SrCr2As2
Band gap: 0 eV

Sr2InO3CuSe
Band gap: 1.88 eV

SrZnSiSe4
Band gap: 1.93 eV

SrGeOSe2
Band gap: 3.16 eV

SrHgGeSe4
Band gap: 2.42 eV

Sr1.31Pb0.69GeSe4
Band gap: 1.65 eV